Measured properties

Experiments find that Cr2Fe3Sb2C19O19 (P-1, 293 K) has a unit cell of 16.67 Å³ per atom.

Experiments find that Bi2Pt2O7 (Fd-3m, powder, pyrochlore) has a unit cell of a = 10.371 Å.

Experiment gives CsNbP2O8 (C2/m) a unit cell of 16.70 Å³ per atom.

Experiments find that Li2CuSn (F-43m, powder) has a unit cell of a = 6.282 Å.

Experiments find that CsHg2Br5 (P21/m) has a unit cell of 35.19 Å³ per atom.

Experiment gives C10Mn2O10 (C2/c, 74 K) a unit cell of b = 6.85 Å.

Experiment gives Zn0.98Al0.02O (P63mc, nanostructure) a unit cell of a = 3.251 Å, c = 5.206 Å.

Experiments find that NiC2O6N10H14Cl2 (P21/c, 173 K) has a unit cell of 9.83 Å³ per atom.

Experiment gives KCeS2 (R-3m, powder, delafossite, rhombohedral, hexagonal setting, 0.072 K) a unit cell of a = 4.224 Å, c = 21.836 Å.

Experiments find that C3H2F6O4S2 (P21, 294 K) has a unit cell of a = 5.429 Å, b = 9.24 Å, c = 9.298 Å.

Experiment gives Pr2Se2O (P21/c) a unit cell of 23.31 Å³ per atom.

Experiments find that Mg2Pt (I4/mcm) has a unit cell of a = 6.334 Å, c = 5.621 Å.